What is the band gap of Eu2SiO4? It is 2.5 eV. How wide is the band gap in RuSi? It's approximately 0.26 eV. It takes approximately 2.04 eV to lift an electron across the band gap of Cu1.97Zn0.98Ge0.09Si0.93Se4. The conduction band of Sr2Si5N8 lies approximately 4.68 eV above its valence band.